The band gap is 0.95 eV for RbCuZrSe3 and 1.45 eV for CuSe2Cl.